Measured properties

When LiCu2O2 (Pnma, orthorhombic, Pnma setting) is measured, the unit cell is c = 12.4 Å.
Researchers measured UAsS (P4/nmm) and found that its unit cell is a = 3.874 Å, c = 8.158 Å, 20.41 Å³ per atom.
Researchers measured ZnH14C6N2Cl2O2 (P-1, 150 K) and found that its unit cell is 11.14 Å³ per atom.
Researchers measured LiZnP (F-43m) and found that its unit cell is a = 5.765 Å.
When ScCuO2 (P63/mmc, 11 K) is measured, the unit cell is a = 3.216 Å, c = 11.409 Å, 12.78 Å³ per atom.
Researchers measured In5AgSe8 (P-42m) and found that its unit cell is a = 5.793 Å, c = 11.622 Å, 27.86 Å³ per atom.
When Ba2YCu3O7 (Pmmm) is measured, the unit cell is a = 3.821 Å, b = 3.885 Å, c = 11.676 Å, 13.33 Å³ per atom.
When C12H12F3NO3S (P1, 293 K) is measured, the unit cell is 10.41 Å³ per atom.